Experimental results

composition	value (lab-measured) [10^-3 GPa^-1]
ZnCO3 (R-3c, powder): Mean linear compressibility of the hexagonal a axis, -d(a/a0)/dP, from 0 to about 8 GPa at room temperature (positive means a shrinks under pressure); first of two runs	1.6